C28H20F4N6 has a 0.81 eV band gap.

U3F12(H2O)'s band gap is 3.8 eV.

Take the band gap of NbO2F to be 3.2 eV.

Ag2ZrF2(SeO3)2 is a wide-gap material with a band gap of around 3.12 eV.

The valence and conduction bands of BaMgF4 are separated by 9.5 eV.

The accepted value for the band gap of K2SiF6 is approximately 9.6 eV.

With a band gap of around 2.24 eV, Sr2SnSe3F2 is a semiconductor.

E_g(EuCdGeS4) = 2.5 eV.

EuRhIn has a band gap of 0 eV. It is a metal.

What is the band gap of EuNi2P4? It has none, as it is a metal.